Another example is AgI (wurtzite), with a band gap of around 3.0 eV.

For BiBr0.5I0.5, Eg = 0.1 eV.

Ba0.999Eu0.001ClI has a band gap of 6.26 eV.

Sc(IO3)3 (Eg = 4.52 eV) is a wide-gap material.

The band gap in Cs3Bi2I6Cl3 amounts to 2.07 eV.

Bi4O5I2 (Eg = 2.18 eV) is a semiconductor.